The valence and conduction bands of Sr2NiTeO6 are separated by approximately 3.71 eV.

For ruthenium ditelluride (RuTe2), E_g = 0.25 eV.

Take the energy gap of YCuTe2 to be 0.6 eV.

With an energy gap of 0.31 eV, lead monotelluride is a narrow-gap material.

The conduction band of cesium telluride lies around 3.3 eV above its valence band.

The energy gap in samarium sesquitelluride amounts to 0.7 eV.